Experiment gives Zn0.9897Sn0.0103O (P63mc, nanostructure) a unit cell of a = 3.24 Å, c = 5.2 Å.
Experiments find that AgCoF3 (Pm-3m, powder) has a unit cell of a = 3.98 Å.
Experiments find that SiH14C6N2O2 (P-1, 194 K) has a unit cell of 10.1 Å³ per atom.
Experiment gives LaTaN2O (Imma) a unit cell of a = 5.71 Å, b = 8.06 Å, c = 5.74 Å.
Experiments find that Bi2WO6 (Aea2, nanostructure) has a unit cell of b = 16.39 Å.
Experiment gives TaAs2 (C2/m, powder) a unit cell of a = 9.33 Å, b = 3.38 Å, c = 7.75 Å.
Experiment gives C9H20Br4ClN (I-4, 123 K) a unit cell of a = 8.02 Å, c = 12.21 Å, 11.2 Å³ per atom.
Experiment gives CsTaTeO6 (Fd-3m) a unit cell of a = 10.28 Å.
Experiment gives SnH3CCl3 (Pnma, 293 K) a unit cell of a = 6.41 Å, b = 9.56 Å, c = 10.64 Å, 20.4 Å³ per atom.
Experiments find that SnPSe3 (P21/c) has a unit cell of 25.2 Å³ per atom.
Experiments find that Ca2B2O5 (P212121) has a unit cell of a = 3.56 Å, b = 6.35 Å, c = 19.25 Å, 12.1 Å³ per atom.
Experiments find that Cd2Re2O7 (Fd-3m, phase I, cubic pyrochlore, 250 K) has a unit cell of a = 10.24 Å.
Experiment gives CoC4O6N7H16 (C2/c) a unit cell of 8.3 Å³ per atom.
Experiment gives FeH12C2N2Cl4 (Pccn, 300 K) a unit cell of a = 7.21 Å, b = 7.21 Å, c = 19.19 Å, 11.9 Å³ per atom.
Experiment gives C9H8N2O (P-1, 293 K) a unit cell of 9.4 Å³ per atom.
Experiments find that H3C2O2 (P21/c, 273 K) has a unit cell of 9.9 Å³ per atom.
Experiments find that CuTe (Pmmn, vulcanite, orthorhombic Pmmn) has a unit cell of a = 3.15 Å, b = 4.09 Å, c = 6.96 Å.
Experiments find that In3Ag7 (P63/mmc) has a unit cell of a = 2.96 Å, c = 4.78 Å.
Experiment gives KInSn2S6 (R-3m, layered SnS2-derived, trigonal, hexagonal setting, 293 K) a unit cell of c = 23.47 Å.
Experiment gives Ag2.00Pd2.99Fe0.02S0.99 (P4332) a unit cell of a = 7.25 Å.
Experiments find that YMnO3 (P63cm) has a unit cell of a = 6.15 Å, c = 11.44 Å, 12.5 Å³ per atom.
Experiment gives Cu5As2O12 (P-1) a unit cell of 12.0 Å³ per atom.
Experiments find that Rb3As11 (Pbcn) has a unit cell of a = 11.13 Å, b = 15.38 Å, c = 10.63 Å, 32.5 Å³ per atom.
Experiment gives Rb2ZnH12Se2O14 (P21/c, 293 K) a unit cell of 11.7 Å³ per atom.